What is the forbidden gap of GaN? It is around 3.4 eV.

It takes 4.96 eV to lift an electron across the forbidden gap of Ca2Si5N8.

How wide is the forbidden gap in CuTaN2? It's 1.5 eV.

Consider ZnGa2GeN4, which has a forbidden gap of about 3.02 eV.